Lanthanum sesquicarbide is a metal (Eg = 0 eV).

Another example is C8H6Cl2N2, with an energy gap of 3.8 eV.

Ti2SC has no energy gap: it is a metal.

Take the energy gap of C5H6ClN3O2 to be 2.87 eV.